What is the bandgap of ThOs3B2? It has none, as it is a metal.

SrOs4As12 is a metal (Eg = 0 eV).

What is the bandgap of LaOs4Sb12? It has none, as it is a metal.

YbOs4Sb12 is metallic, so its bandgap is 0 eV.

The bandgap of YOs4P12 is 0 eV, as it is metallic.

Gd2FeSbO7 is known to have a bandgap of 2.15 eV.